Band-gap energy
- BaMnSnS4: 1.9 eV
- Na3Sn2ClF6: 3.88 eV